Measured properties

formula, source, vacancy formation energy [eV]
"Nb (Im-3m, by positron annihilation)", lab-measured, 2.6